Forbidden gap
- SnS0.1Se0.9: 0.86 eV
- Cs₂Ga₂S₅: 2.91 eV
- UAsS: 0 eV
- copper manganese tin sulfide: 1.59 eV
- LiGaSiS₄: 4.11 eV
- Cu1.10Ga1.09Ge0.91S4: 2.49 eV
- K₂CdSnS₄: 2.2 eV
- germanium disulfide: 3.4 eV
- Na₆CdS₄: 2.92 eV
- aluminum sulfide: 4.1 eV